Band gap
- Zn0.25Mn0.75Ga2Se4: 2.52 eV
- MnU6: 0 eV
- Ba2MnO2Ag1.86Se2: 1.18 eV
- ZnMn2O4: 1.7 eV
- MnC2(SN)2: 4.2 eV
- Sr2MnGe2OS6: 3.2 eV
- Mn4Si7: 0.6 eV
- Mn(SbO2)2: 2.65 eV
- Ca0.95Mn0.05MoO4: 3.76 eV
- HoMnO3: 1.35 eV